BiSnSbO6 possesses a bandgap of around 2.83 eV. With a bandgap of 1.59 eV, C24H66N6O3Bi3I17 is a semiconductor.